Experimental results

Sb2Se3 (Pnma, film, 295 K) by measurement -> band gap 1.04 eV
InBiS3 (Pnma, film, 500 nm, optical absorption) by measurement -> band gap 1.3 eV